| compound | value [K], measured |
|---|---|
| FeSn2 (I4/mcm, film, 30 nm, (001) face): Néel temperature (antiferromagnetic order) of a 30 nm as-grown epitaxial FeSn2(001) film on InSb(001), Sn-capped, against 378 K in the bulk; the authors put the drop mainly down to Fe/Sn site disorder and partly to finite thickness | 250 |
| BaCoF4 (Cmc21, film, 100 nm): Temperature of the upper of two magnetic transitions absent in bulk, seen as the onset of a small remanent moment and assigned by the authors to canted antiferromagnetic order, in a BaCoF4 film under anisotropic epitaxial strain in the (010) plane, not (001): c stretched by 1.4%, a compressed by 0.2%, out-of-plane b shortened by 0.5% | 41 |
| CdTe (F-43m): Critical temperature of the solid CdTe-HgTe miscibility gap, reached with 45% of the Cd replaced by Hg; below it the zinc-blende alloy separates into Cd-rich and Hg-rich solid solutions | 455 |
| Cr (Im-3m, film, 200 nm): Néel temperature (spin-density-wave antiferromagnetic order) of a 200 nm epitaxial Cr film with 2.9 at.% Co on MgO(100) | 233 |
| Nb (Im-3m, polycrystal): Melting temperature under a pressure of 38 GPa (2750 K at ambient pressure), approximate, from the loss of the Bragg peaks and onset of diffuse scattering | 3450 |
| W2C (P-31m, powder): Upper limit of the annealing temperature after which the orthorhombic Pbcn (zeta-Fe2N type) carbon ordering is observed in W2C; at higher temperatures the ordered form found is trigonal P-31m. It is a bound, not an equilibrium transition temperature | 1300 |
| Be (Im-3m): Temperature of the structural transformation between hcp beryllium (stable below) and bcc beryllium (stable above, up to melting) at ambient pressure, mean of two thermal-analysis studies (±6 K) | 1543 |
| SrFeO3 (Pm-3m, film): Paramagnetic-to-helimagnetic ordering temperature of (001) epitaxial films; it stays at about 120 K, the authors' bulk value, for biaxial strains in the (001) plane of -1.6% (compressive), +0.4% and +1.4% (tensile) | 120 |
| MnCoGe (P63/mmc, powder): Temperature at which orthorhombic Pnma transforms to hexagonal P63/mmc on heating, with 50% of Co replaced by Ni; down from 370 K at 14% Ni, and near the minimum of the series | 290 |
| V2O3 (R-3c, powder): Approximate Neel temperature of the metallic antiferromagnetic (spin-density-wave) order in V2O3 with just over 5% of the V replaced by Ti, where this order first appears; it rises gradually with more Ti | 18 |
| MnCoGe (P63/mmc, powder): Temperature at which orthorhombic Pnma transforms to hexagonal P63/mmc on heating, with 60% of Co replaced by Ni; rising again from the minimum of 290 K at 50-58% Ni | 312 |
| NaMgF3 (Pnma, powder): Temperature at which orthorhombic Pnma (Pbnm) NaMgF3 has become cubic Pm-3m on heating at ambient pressure; the change is continuous, by way of a tetragonal P4/mbm phase only about 2 K wide | 1049 |
| PtSe2 (P-3m1, nanostructure, 5 layers): Néel temperature (antiferromagnetic order, inferred from resistance against temperature) of semiconducting five-layer PtSe2 with about 5.5% of its Pt replaced by Fe, at the highest gate-set hole density measured | 52 |
| Mn2AlB2 (Cmmm): Neel temperature (antiferromagnetic order) with 35% of the Mn in Mn2AlB2 replaced by Fe, up from 315 K undoped | 385 |
| BaVSe3 (P63/mmc): Curie temperature of a single crystal, below which the V moments order ferromagnetically with the easy axis along the c-axis chains. The hexagonal crystal is orthorhombically distorted at this temperature | 43 |
| Mn(SbSe2)2 (C2/m): Néel temperature (approximate) below which the Mn spins of MnSb2Se4 order antiferromagnetically, from DC susceptibility; the AC susceptibility also suggests spin-glass-like behaviour | 20 |